The band-gap energy is 2.23 eV for Sm4GaSbS9, 4.07 eV for Li2ZnGeS4, 1.28 eV for Ba2FeBiS5, 2.53 eV for LaS0.813Se0.187F, 2.57 eV for PbGeS3, 3.66 eV for Li2BaGeS4, 1.5 eV for Cu3LuS3, 2.11 eV for Cu0.735Ga0.71Ge0.285S2, 1.25 eV for RuS1.90 and 2.22 eV for Cu6PS5Cl.